Laboratory data

When RbCl (Fm-3m) is measured, the Eu2+ absorption energy is 3.2 eV.